It takes about 0.89 eV to lift an electron across the band gap of Sr₃BiN.

Another example is Sr2F2Bi0.667S2, with a band gap of 1.85 eV.

The band gap of SrSi₆N₈ is 3.6 eV.

The band gap of SrCaTa₂(NO₂)₂ (2.35 eV) is narrower than that of Sr₃Sc₂Cu₂Se₂O₅ (2.9 eV).

Sr₂ZnGe₂O₇ is a wide-gap material. Its band gap is about 4.31 eV.